YbAl₃ has a band gap of 0 eV. It is a metal. How wide is the band gap in ZnYb₂S₄? It's around 2.5 eV. Consider MgYb₂S₄, which has a band gap of around 2.5 eV. YbNi₄As₂ is a metal, with no band gap. Yb₂S₃ is characterized by a band gap of approximately 2.38 eV. YbNbO₄ exhibits a band gap of around 4.9 eV.